Take the gap of Sr2MgSi2O7 to be about 7.0 eV. CaGaSi has a gap of 0 eV. It is a metal. E_g(MnSiN2) = 3.5 eV. The conduction band of Ge0.8Si0.2 lies approximately 0.86 eV above its valence band. What is the gap of La5Si3? It has none, as it is a metal. PdSi is a metallic conductor, and has no gap. CaSiN2 (orthorhombic) is characterized by a gap of about 4.16 eV. Na3Si17 is a metal, with no gap. UNi2Si2 is a metallic conductor, and has no gap. YSi is a metallic conductor, and has no gap.